Burnt lime (CaO) has a 7.0 eV gap.

How wide is the gap in Zn2Mo3O8? It's approximately 1.9 eV.

How wide is the gap in La3TaO7? It's approximately 4.6 eV.

Consider NaSc(SeO3)2, which has a gap of about 5.5 eV.

How wide is the gap in scandium orthovanadate? It's 3.49 eV.

What is the gap of copper(II) orthovanadate? It is around 2.0 eV.

Take the gap of Pr0.5Sr0.5MnO3 to be about 0.3 eV.

For lead hexaferrite (PbFe12O19), the gap is around 2.3 eV.

What is the gap of NiAg2O2? It has none, as it is a metal.

Sodium niobate (NaNbO3) exhibits a gap of approximately 3.4 eV.